With a band gap of 2.46 eV, Ba₂ThS₆ is a semiconductor. RhTh has a band gap of 0 eV. It is a metal. ThIrSi is a metal, with no band gap. Thorium nitride chloride is a wide-gap material whose band gap is about 3.79 eV. ThBe₁₃ is metallic, so its band gap is 0 eV. The band gap of AlTh₂ is 0 eV, as it is metallic. Take the band gap of Ba₂ThCu₂S₅ to be 1.86 eV. Cesium telluride is a wide-gap material with a band gap of 3.3 eV. The conduction band of VAl(TeO₄)₂ lies 2.9 eV above its valence band. Antimony telluride iodide is characterized by a band gap of 1.28 eV.